Diyttrium dioxide sulfide has a 4.7 eV band gap.

Bismuth chloride oxide has a 3.22 eV band gap.

The conduction band of CALGO lies about 4.5 eV above its valence band.

Sb4Br2O5 possesses a band gap of approximately 3.4 eV.